The gap is 1.78 eV for CsCdInTe₃ and 0.96 eV for Cu0.88Ag0.1InTe2.